The gap is 7.5 eV for SrCl2, 3.04 eV for NaBi3O4Cl2, 1.4 eV for CuTeCl and 4.39 eV for CuAlBr3Cl.